| Crystal | Bandgap (eV) |
|---|---|
| PdSSe | 0.65 |
| Li2PdO3 | 2.29 |